Some typical values of the energy gap are 0 eV for BaPt₂Sb₂, 0 eV for CePt, 0 eV for SrPt₃P, 0 eV for ThPt₂B₂C, 0 eV for UPtGa₅ and 0 eV for YPtIn.